composition, source, Debye temperature [K]
"ZrAs1.58Se0.39 (P4/nmm, tetragonal PbFCl type, calorimetric)", experimental, 356
"Mo0.96Zr0.04B2 (P6/mmm, calorimetric)", experimental, 760
"Ba0.42Ni4Sb8.2Sn3.8 (Im-3, calorimetric)", experimental, 265
"HfNbTiVZr (Im-3m, calorimetric)", experimental, 209
"TiCoSb (F-43m, polycrystal, elastic)", experimental, 416
"W (Im-3m, elastic)", experimental, 380.7
"CsI (Pm-3m, elastic)", experimental, 125.6
"Re7Ta3 (I-43m, cubic alpha-Mn structure, calorimetric)", experimental, 241.4
"MgTiO3 (R-3, elastic)", experimental, 687
"LaFeAsO0.95F0.05 (P4/nmm, calorimetric)", experimental, 319
"ZrN (Fm-3m, calorimetric)", experimental, 515
"PdTe2 (P-3m1, layered transition metal dichalcogenide, calorimetric)", experimental, 212